Table 8. Band gap of some solids
Material	Eg (eV)
YNiGe3	0
CuY3GeS7	2.12
GePtYb	0
UCu2Ge2	0